Consider Na3CuSnSe4, which has a band gap of about 2.07 eV.

Cu0.75Ni0.25 is metallic, so its band gap is 0 eV.

With a band gap of 1.55 eV, copper diphosphide (CuP2) is a semiconductor.

Copper (Cu) is a metal (E_g = 0 eV).